Task: give the experimental result for KF (Fm-3m, 300 K).
Answer: thermal conductivity 6.43 W/(m K)

Task: give the experimental result for Ho1.98Ni0.02O3 (Ia-3, 99.88% dense, 298 K).
Answer: thermal conductivity 7.5 W/(m K)

Task: give the experimental result for GeSe (Pnma, 300 K).
Answer: thermal conductivity 2.5 W/(m K)

Task: give the experimental result for BaZrO3 (Pm-3m, 300 K).
Answer: thermal conductivity 7.5 W/(m K)

Task: give the experimental result for Cu0.75Ag0.2InTe2 (I-42d, 295 K).
Answer: thermal conductivity 1.84 W/(m K)

Task: give the experimental result for BN (P63/mmc, in the basal plane, 295 K).
Answer: thermal conductivity 420 W/(m K)

Task: give the experimental result for CsPbBr3 (Pnma, 295 K).
Answer: thermal conductivity 0.46 W/(m K)

Q: What thermal conductivity has been measured for Sr3GaSb3 (P21/c, polycrystal, subtracted, 308 K)?
A: 1.1 W/(m K).

Task: give the experimental result for Ag3SnP7 (P21/m, polycrystal, subtracted, 295 K).
Answer: thermal conductivity 1.5 W/(m K)

Q: What thermal conductivity has been measured for Yb3Ga5O12 (Ia-3d, 300 K)?
A: 6.5 W/(m K).

Task: give the experimental result for CaMg(CO3)2 (R-3, polycrystal, 308 K).
Answer: thermal conductivity 5.1 W/(m K)

Task: give the experimental result for WSe2 (P63/mmc, along c, 295 K).
Answer: thermal conductivity 2.2 W/(m K)

Task: give the experimental result for Cs4PbCl6 (R-3c, film, 295 K).
Answer: thermal conductivity 0.3 W/(m K)

Q: What thermal conductivity has been measured for Mg2Ge0.6Si0.4 (Fm-3m, 300 K)?
A: 2.68 W/(m K).

Task: give the experimental result for PbTe0.9Se0.1 (Fm-3m, subtracted, 295 K).
Answer: thermal conductivity 1.08 W/(m K)

Q: What thermal conductivity has been measured for Yb3Al5O12 (Ia-3d, 300 K)?
A: 7 W/(m K).

Task: give the experimental result for Bi2Te3 (R-3m, in the basal plane, subtracted, 295 K).
Answer: thermal conductivity 1.1 W/(m K)

Q: What thermal conductivity has been measured for Zn(InTe2)2 (I-4, 300 K)?
A: 2.1 W/(m K).

Task: give the experimental result for Mg3Bi2 (P-3m1, in the basal plane, subtracted, 300 K).
Answer: thermal conductivity 2.36 W/(m K)

Task: give the experimental result for SnSe2 (P-3m1, film, 190 nm, along c, 300 K).
Answer: thermal conductivity 0.83 W/(m K)

Task: give the experimental result for MgAl2O4 (Fd-3m, 295 K).
Answer: thermal conductivity 19 W/(m K)

Task: give the experimental result for Cd0.03Zn0.97Se (F-43m, 295 K).
Answer: thermal conductivity 8.067 W/(m K)

Task: give the experimental result for Cu3SbSe4 (I-42m, polycrystal, 300 K).
Answer: thermal conductivity 3.11 W/(m K)

Q: What thermal conductivity has been measured for Y2O3 (Ia-3, 300 K)?
A: 12.72 W/(m K).